{"formula": "MoSe2 (R3m, film, 1 layer): Shift of the A-exciton energy (optical gap) of monolayer MoSe2 per 1% of in-plane biaxial substrate strain, tensile positive, so compression raises it; measured from 0 to about -1.2% with the purely thermal shift subtracted; uncertainty 4 meV/%", "source": "measured", "value [meV/%]": -64}